The forbidden gap is 0 eV for ZrRuAs, 1.9 eV for Si₄P₄Ru, 0 eV for ZrRuSi and 0.24 eV for TiSiRu₂.